Band gap
- copper(I) chloride: 3.4 eV
- Cu3O4V: 1.17 eV